CeNi₂ is a metallic conductor, and has no bandgap.

Li₂NiSn₃S₈ is a semiconductor with a bandgap of 1.35 eV.